In5Sb3 (I4/mcm) | experimental | unit cell a = 8.34 Å, c = 12.34 Å
Tm5Sb3 (Pnma, 273 K) | experimental | unit cell a = 11.603 Å, b = 9.108 Å, c = 7.984 Å, 26.37 Å³ per atom
Mn1.08Al0.86C0.06 (P4/mmm) | experimental | unit cell c = 3.634 Å
BClO2F4 (Cc) | experimental | unit cell 14.11 Å³ per atom
KC2O2N5 (P-1, 100 K) | experimental | unit cell 12.72 Å³ per atom
V4NiH4C4N2O10 (Cmcm, 273 K) | experimental | unit cell a = 14.237 Å, b = 6.901 Å, c = 11.51 Å, 11.31 Å³ per atom
K3ErSi2O7 (P63/mcm) | experimental | unit cell a = 9.821 Å, c = 14.299 Å, 15.31 Å³ per atom
SiNi2P4O14 (C2/c, 295 K) | experimental | unit cell 11.64 Å³ per atom
C5H6O2N2S (P21/c, 173 K) | experimental | unit cell 10.23 Å³ per atom
LaTmS3 (Pnma, 193 K) | experimental | unit cell a = 16.45 Å, b = 3.988 Å, c = 21.215 Å
CuSbS2 (Pnma) | experimental | unit cell a = 6.008 Å, b = 3.784 Å, c = 14.456 Å, 20.54 Å³ per atom
C7H2O9Pr (P-1, 296 K) | experimental | unit cell 12.40 Å³ per atom
KH9O5 (P21/c) | experimental | unit cell 9.34 Å³ per atom
CdP2H6O7 (P-1) | experimental | unit cell 10.47 Å³ per atom
CeNiGe2 (Cmcm, orthorhombic CeNiSi2-type, 300 K) | experimental | unit cell a = 4.26 Å, b = 16.81 Å, c = 4.209 Å
Cu4FeGe2S7 (C2, 296 K) | experimental | unit cell a = 11.741 Å
In0.87998Pb0.12002 (I4/mmm, 78 K) | experimental | unit cell c = 5.02 Å
H3CO3 (P21/c, 100 K) | experimental | unit cell 8.74 Å³ per atom
K2SeO4.H2SeO3 (Pbcm, orthorhombic, Pbcm setting, 100 K) | experimental | unit cell a = 8.867 Å, b = 7.335 Å, c = 11.999 Å
H9C6N2Cl (P21/c, 120 K) | experimental | unit cell 9.55 Å³ per atom
TiAsRh (Pnma) | experimental | unit cell a = 6.334 Å, b = 3.816 Å, c = 7.388 Å, 14.88 Å³ per atom
Cr2ReO6 (P42/mnm) | experimental | unit cell a = 4.542 Å, c = 8.917 Å, 10.22 Å³ per atom
H6C5N2 (I-4, 123 K) | experimental | unit cell a = 13.725 Å, c = 10.859 Å, 9.83 Å³ per atom
CrNb3S6 (P6322, sqrt3 x sqrt3 Cr-intercalated 2H-NbS2, 293 K) | experimental | unit cell a = 5.74 Å, c = 12.108 Å
PuMoBrO5 (P21/c, 100 K) | experimental | unit cell 19.14 Å³ per atom
Nb3O7F (Cmmm, powder) | experimental | unit cell a = 20.677 Å, b = 3.832 Å, c = 3.924 Å
ZnPo (F-43m) | experimental | unit cell a = 6.28 Å
Ba4Ti2PtO10 (Cmce) | experimental | unit cell a = 5.77 Å, b = 13.33 Å, c = 13.09 Å, 14.81 Å³ per atom
Cu5P2O12 (P21/c) | experimental | unit cell 11.51 Å³ per atom
C11H10O3 (P-1, 293 K) | experimental | unit cell 9.59 Å³ per atom
Dy4O4Se3 (Cmcm, powder, 295 K) | experimental | unit cell c = 4.135 Å
SmInAu (P-62m) | experimental | unit cell a = 7.716 Å, c = 4.043 Å, 23.16 Å³ per atom